Table 3. Energy gap of some solids
Material	Eg (eV)
SiMo3	0
Mo3Pt	0
MoN	0
Sr2CaMoO6	2.7